BaY2NiO5's energy gap is approximately 2.3 eV.

For Y2Fe14B, the energy gap is zero.